NbO2F exhibits a forbidden gap of 3.2 eV.

The forbidden gap in Nb2SnO6 amounts to 2.3 eV.

NbTe2 is metallic, so its forbidden gap is 0 eV.

What is the forbidden gap of Hg2Nb2O7? It is 1.8 eV.

Cu3NbS3.2Se0.8 exhibits a forbidden gap of around 2.43 eV.

The forbidden gap is 3.95 eV in La3Ga5.5Nb0.5O14, against 3.7 eV in Cs2Nb4O11.

For NbB, the forbidden gap is zero.

Pb2Nb2Se4O15 is a wide-gap material with a forbidden gap of around 3.15 eV.

The forbidden gap in AgNbO3 amounts to 2.8 eV.